Boron sulfide (B2S3) possesses an energy gap of 3.7 eV.

Sodium metathioantimonite is a semiconductor with an energy gap of 1.73 eV.

Consider thallium gallium disulfide (TlGaS2), which has an energy gap of 2.45 eV.

LiMo6S8 is a metallic conductor, and has no energy gap.

ZnS0.5Te0.5 has an energy gap of approximately 2.36 eV.

Sn4Se3S's energy gap is approximately 0.94 eV.

The energy gap of InCuSeS is around 1.2 eV.

The accepted value for the energy gap of AgBi(PS3)2 is about 1.7 eV.

It takes approximately 0.24 eV to lift an electron across the energy gap of plutonium monosulfide (PuS).

Hf3Co(CuS4)2 is a narrow-gap material whose energy gap is about 0.22 eV.